C20H6F12N2S2
Band gap: 2.91 eV

CuV2S4
Band gap: 0 eV

LaOCuS
Band gap: 3.1 eV

CuIn5S8
Band gap: 1.3 eV